In the laboratory, NiPS1.5Se1.5 (C2/m) shows a unit cell of c = 6.77 Å. In the laboratory, Pd5InAs (P4/mmm, powder) shows a unit cell of a = 3.986 Å, c = 6.981 Å. According to lab measurements, Sn4As3 (R-3m) has a unit cell of a = 4.087 Å, c = 36.045 Å. In the laboratory, KSbO3 (R-3) shows a unit cell of a = 5.361 Å, c = 18.211 Å, 15.11 Å³ per atom. In the laboratory, Ta3B4 (Immm) shows a unit cell of a = 3.133 Å. In the laboratory, Fe1.5Mn1.5Sn0.9Sb0.1 (P63/mmc) shows a unit cell of a = 5.554 Å, c = 4.445 Å. According to lab measurements, C10H18Br2N4S2Sn (P-1, 293 K) has a unit cell of 11.75 Å³ per atom. In the laboratory, Sr0.61Ba0.39Nb2O6 (P4bm, tetragonal tungsten bronze, ferroelectric, average structure, 300 K) shows a unit cell of a = 12.481 Å, c = 7.885 Å. In the laboratory, BaSnO3 (Pm-3m, film, 100 nm, in the basal plane) shows a unit cell of a = 4.126 Å. In the laboratory, Zn3Ni20B6 (Fm-3m) shows a unit cell of a = 10.555 Å, 10.14 Å³ per atom. In the laboratory, InTe (Fm-3m, 298 K) shows a unit cell of a = 6.177 Å. According to lab measurements, CuAlBr4 (P-42c) has a unit cell of a = 5.732 Å, c = 10.605 Å.